composition & method & value [THz] \\
\hline
GaSe (R3m): Frequency of the intralayer shear E''(2) phonon in ε-polytype GaSe with 0.38 mass% Te (about 0.44% of the Se replaced); its THz absorption appears on Te doping and is not seen in the undoped crystal & experiment & 1.77 \\